Table 6. Energy gap of some solids
Material	Eg (eV)
Sb4Br2O5	3.4
CsSnBr0.99Cl2.01	2.42
Cs3Bi1.2Sb0.8Br9	2.47
LaOBr	5.35
Hg3Se2Br2	2.22
CsPbBr2.4Cl0.6	2.41
K2TeBr6	2.17
PbBr2	4.23
Zn2NBr	3.28
CuAlBrCl3	4.39